LaPd₃ is a metal ($E_g$ = 0 eV).

LaRu₂P₂ is a metal ($E_g$ = 0 eV).

$E_g$(lanthanum titanium trioxide) = 0.2 eV.

Take the band gap of LaCd₃P₃ to be 0.73 eV.

What is the band gap of LaBrC? It has none, as it is a metal.

The band gap of lanthanum monoantimonide (LaSb) is 0 eV, as it is metallic.